Forbidden gap
- tantalum diantimonide: 0 eV
- tantalum (Ta): 0 eV